Experimental results

composition, source, unit cell
ScPO4 (I41/amd), experimental, "a = 6.589 Å, c = 5.806 Å, 10.50 Å³ per atom"
"Cu3(PO4)2 (P-1, powder)", experimental, "a = 4.857 Å, b = 5.292 Å, c = 6.159 Å"
"Lu26Ru8In9 (P4/mbm, polycrystal)", experimental, a = 11.579 Å
NbF5 (C2/m), experimental, 14.72 Å³ per atom
LaH0.92I2 (P63/mmc), experimental, "a = 4.217 Å, c = 15.488 Å"
"Yb2Sn2Au3 (R-3m, 294 K)", experimental, "a = 4.768 Å, c = 46.898 Å, 21.99 Å³ per atom"
"Na3GaB4O9 (P21/m, 293 K)", experimental, 10.63 Å³ per atom
"ScAuGe (P63mc, powder)", experimental, c = 6.847 Å
DyCoO3 (Pnma), experimental, "a = 5.41 Å, b = 7.397 Å, c = 5.17 Å, 10.35 Å³ per atom"
Be4TeO7 (F-43m), experimental, "a = 7.577 Å, 9.06 Å³ per atom"
LaGaNi (P21/c), experimental, 20.64 Å³ per atom
"Bi2V0.9Ge0.1O5.45 (C2, monoclinic alpha phase, 298 K)", experimental, "b = 15.321 Å, c = 16.581 Å"
"Na4H30Se2O23 (C2/c, 120 K)", experimental, 10.43 Å³ per atom
Ti0.858Al1.128Ni0.016 (P4/mmm), experimental, c = 4.077 Å
"BaUS3 (Pnma, 100 K)", experimental, "a = 7.479 Å, b = 10.326 Å, c = 7.172 Å, 27.70 Å³ per atom"
"HCCl2 (P212121, 215 K)", experimental, "a = 8.869 Å, b = 10.501 Å, c = 12.835 Å, 18.68 Å³ per atom"
"Nb3CoS6 (P6322, 1.5 K)", experimental, "a = 5.741 Å, c = 11.866 Å"
"C7H6Cl3Si (P-1, 293 K)", experimental, 13.78 Å³ per atom
TcOF4 (P63/m), experimental, "a = 9 Å, c = 7.92 Å, 15.43 Å³ per atom"
Cu0.138Ag0.862I (F-43m), experimental, a = 6.442 Å
"RbNpCuS3 (Cmcm, 100 K)", experimental, "a = 3.962 Å, b = 14.372 Å, c = 10.223 Å, 24.26 Å³ per atom"
"Na6Ge2Se7 (C2/c, 293 K)", experimental, 26.40 Å³ per atom
"LiBC (P63/mmc, hexagonal layered, ordered B-C layers)", experimental, "a = 2.75 Å, c = 7.058 Å"
CaZnAsHO5 (P212121), experimental, "a = 5.921 Å, b = 7.505 Å, c = 9.037 Å, 11.15 Å³ per atom"